AlNi3 (Pm-3m, polycrystal, 1522 K): Partial molar enthalpy of mixing of Ni in slightly Al-poor Ni3Al with 2.0 at.% Pt replacing Ni (Ni-24.3Al-2.0Pt), at 1522 K, per mole of Ni relative to pure solid Ni; positive is endothermic | experimental | value 7.1 kJ/mol
SiO2 (P3121, moganite, 298 K): SiO2(quartz) -> SiO2(moganite) at 298 K, per mole SiO2; extrapolated to 100% moganite | experimental | value 3.4 kJ/mol